CuBiSCl2 has a 1.44 eV bandgap. The bandgap in Bi2TeO5 amounts to approximately 3.21 eV.